Band-gap energy
- MgO: 7.8 eV
- Zn0.5Mg0.5Ga2O4: 4.75 eV
- MgY₆Si₂S₁₄: 2.26 eV
- MgMoO₄: 4.97 eV
- MgCu₂: 0 eV
- MgZn₅: 0 eV
- MgGeP₂: 2.0 eV
- Mg₂PN₃: 5.0 eV
- MgSiO₃: 8.8 eV
- Mg₁₀Ir₁₉B₁₆: 0 eV